Ytterbium niobate (YbNbO4) (E_g = 4.9 eV) is a wide-gap material. YbC6 is a metal, with no band gap. What is the band gap of GePtYb? It has none, as it is a metal. The band gap in YbV2BiO8 amounts to 2.6 eV. The conduction band of LaYbS3 lies about 1.6 eV above its valence band. What is the band gap of YbCuAl? It has none, as it is a metal.